By experiment, one obtains for VC0.60N0.40 (Fm-3m) a unit cell of a = 4.144 Å.

Measurements on Dy2O2Se (P-3m1, 100 K) yield a unit cell of a = 3.832 Å.

Measurements on C5H12O4 (I-4, 15 K) yield a unit cell of a = 6.087 Å, c = 8.496 Å, 7.49 Å³ per atom.

By experiment, one obtains for K3CrO8 (I-42m, powder) a unit cell of a = 6.705 Å.

Measurements on CeRuPO (P4/nmm, powder, tetragonal ZrCuSiAs type) yield a unit cell of a = 4.027 Å.

By experiment, one obtains for NaN3 (R-3m) a unit cell of a = 3.646 Å, c = 15.223 Å.

Measurements on H13C11N2ClO (P-1, 296 K) yield a unit cell of a = 7.348 Å, b = 8.642 Å, c = 9.832 Å.

Measurements on InBiO3 (Pna21) yield a unit cell of a = 5.955 Å, b = 5.602 Å, c = 8.386 Å, 13.99 Å³ per atom.